PbSbO2Br
Bandgap: 2.67 eV

potassium perchlorate
Bandgap: 6.0 eV